The accepted value for the band gap of K₂HC₃N₃O₃ is 4.94 eV.

MgTi₂O₅ has a 3.6 eV band gap.

NdZnAsO ($E_g$ = 1.9 eV) is a semiconductor.

Sr₂ZnO₂Cl₂ has a band gap of around 3.66 eV.

NbO₂F is characterized by a band gap of around 3.2 eV.

LiNb₃O₈ exhibits a band gap of around 3.71 eV.

Bi₂Pd(SeO₃)₄ ($E_g$ = 2.06 eV) is a semiconductor.

The conduction band of PrO₂ lies 2.0 eV above its valence band.

Sc(IO₃)₃ has a band gap of around 4.52 eV.

BiYWO₆ is a semiconductor whose band gap is about 2.71 eV.